For LISe (LiInSe2), Eg = 2.86 eV.

For CsGaSe3, Eg = 2.17 eV.

Eg(ZrSSe) = 1.46 eV.

Ga0.85In0.15Se is a semiconductor with a gap of about 1.89 eV.

Another example is magnesium selenide, with a gap of 4.05 eV.

K3AgSn3Se8 is known to have a gap of 1.8 eV.